Values from experiment

formula & method & value [kbar] \\
\hline
KCl (Fm-3m): Pressure at which rock-salt (B1) KCl transforms to the denser CsCl-type (B2) structure under compression & experiment & 19.68 \\
PbF2 (Fm-3m, 295 K): Approximate pressure at which cubic fluorite (beta) PbF2 transforms to the orthorhombic (alpha) phase on compression at room temperature; the alpha phase is kept on release & experiment & 4 \\
InCuSe2 (I-42d, powder): Pressure at which the transformation of chalcopyrite CuInSe2 to the cation-disordered rock-salt (Fm-3m) phase is complete, on increasing pressure at room temperature & experiment & 87.73 \\
SnTe (Fm-3m): Hydrostatic pressure found sufficient (an upper bound) to suppress the polar rhombohedral transition of SnTe and keep it cubic at the lowest temperatures, in a crystal whose transition is at 89 K under 6 kbar & experiment & 10 \\
TeO2 (P212121): Room-temperature pressure of the second-order transition between tetragonal paratellurite (P41212, the mirror image of P43212) and its high-pressure orthorhombic P212121 distortion (not gamma-TeO2). The tetragonal phase is stable below this pressure and the orthorhombic phase above it & experiment & 9 \\
CeTe (Fm-3m): Rocksalt to CsCl-type (Pm-3m) transition pressure of CeTe, taken as the middle of the measured hysteresis loop, whose extremes lie 25 kbar to either side & experiment & 55 \\
RuPbO3 (Pnma, powder, 300 K): Pressure at which PbRuO3, on compression at 300 K, undergoes a first-order transition from the Pnma perovskite to a highly distorted orthorhombic perovskite phase & experiment & 300 \\
Bi (R-3m, Bi-I rhombohedral to Bi-II monoclinic, 300 K): Bi-I to Bi-II at room temperature & experiment & 25 \\
ReO3 (Pm-3m, powder): Pressure at which cubic Pm-3m ReO3, on compression, begins its sequence of transitions to phases with rotated ReO6 octahedra (condensation of M3 phonons) & experiment & 5 \\
GaAs (F-43m, 298 K): Isothermal bulk modulus B = -V dP/dV at zero pressure and 25 °C, which sets the initial shrinkage of the cell under hydrostatic pressure (positive: the volume falls as pressure rises) & experiment & 746.6 \\
Mo (Im-3m, powder, 300 K): Isothermal bulk modulus K0 = -V dP/dV at zero pressure in the experimental 300 K compression curve of bcc Mo of Dewaele and co-workers, 2008 (goes with K0' = 4.06; positive means the volume shrinks under pressure) & experiment & 2610 \\
SmS (Fm-3m, golden SmS (cubic, rock salt type), 0 K): paramagnetic golden phase to antiferromagnetic phase, first-order line extrapolated to zero temperature (Pc2) & experiment & 18.1 \\
CuSe (P63/mmc, powder, 298 K): Pressure above which klockmannite CuSe is unstable at 298 K and decomposes into Cu3Se2 and pyrite-type CuSe2 (a phase-equilibrium limit, not a change of structure at fixed composition) & experiment & 5 \\
ReO3 (Pm-3m): Pressure at which cubic ReO3 transforms on compression to its more compressible phase with rotated ReO6 octahedra; the crystal softens as this pressure is approached from below & experiment & 5 \\
InAs (F-43m): Pressure at which zinc-blende InAs transforms on compression to its high-pressure phase, presumed to be rock salt & experiment & 70 \\
C2HgN2S2 (C2/m): Approximate pressure at which Hg(SCN)2 undergoes a first-order transition on increasing pressure, from the ambient monoclinic phase I to phase II, whose Raman spectra are consistent with the polymeric Cd(SCN)2 structure & experiment & 35 \\
TeO2 (P212121, powder): Pressure of the continuous (second-order) transition between orthorhombic P212121 TeO2 (the high-pressure distortion of paratellurite, not gamma-TeO2) and tetragonal paratellurite (P41212, the mirror image of P43212). The tetragonal phase is stable below this pressure and P212121 above it, with no volume jump or hysteresis & experiment & 9.1 \\
BaSe (Fm-3m): Pressure at which BaSe transforms on compression from the NaCl (B1) to the CsCl (B2) structure (uncertainty 2 kbar) & experiment & 60 \\
CuBr (F-43m): Pressure at which compressed CuBr (zinc blende at ambient pressure) reaches the rock-salt structure, from the intermediate tetragonal phase (centre of a broad mixed-phase region, ±6 kbar) & experiment & 75 \\
Cs (Im-3m): Pressure at which bcc caesium (Cs-I) transforms to fcc (Cs-II) at room temperature, where the two have equal Gibbs energy; bcc is stable below it and fcc above & experiment & 23.7 \\
NiS2 (Pa-3, cubic pyrite): insulator to metal transition at low temperature & experiment & 30 \\
CuI (F-43m, powder, rhombohedral to tetragonal): onset of rhombohedral to tetragonal transition; complete at 41 kbar & experiment & 39 \\
YB6 (Pm-3m, 295 K): Zero-pressure bulk modulus, -V dp/dV, from a Rose-Vinet fit to the cell volume measured under hydrostatic pressure up to 320 kbar at room temperature & experiment & 1659 \\